| Compound | Eg (eV) |
|---|---|
| hafnium triselenide (HfSe3) | 1.02 |
| Hf0.3Ti0.7Se2 | 0.1 |
| HfV2 | 0 |
| HfS0.4Se1.6 | 1.35 |